Values from experiment

- GaAs (F-43m): nanoindentation hardness (measured) 8.4 GPa
- Y2O3 (Ia-3, polycrystal, 99.99% dense): nanoindentation hardness (measured) 10.7 GPa
- Ti0.77Nb0.23C (Fm-3m, load 0.006 N): nanoindentation hardness (measured) 31.9 GPa
- Ta0.15Ti0.85C (Fm-3m, load 0.006 N): nanoindentation hardness (measured) 29.5 GPa